- TiC (Fm-3m): melting point (lab-measured) 3340 K